Sr3GeOSe4 ($E_g$ = 3.52 eV) is a wide-gap material.

Another example is CdGa2O4, with a band gap of 3.5 eV.

With a band gap of 1.2 eV, GdMnO3 is a semiconductor.

The band gap of SnWO4 (α) (1.7 eV) is narrower than that of Li0.031Ni0.969O (3.84 eV).

The conduction band of V3O5 lies around 0.62 eV above its valence band.